Forbidden gap
- CoSe2: 0 eV
- BaZn(SeO3)2: 3.8 eV
- Ba3Sn0.87Bi2.13Se8: 0.79 eV
- MgSe: 4.05 eV
- Ga0.4In1.6Se3: 2.04 eV
- Al2Se3: 3.1 eV